Values from experiment

Measurements on Ag3SbS3 (R3c) yield a melting point of 759 K.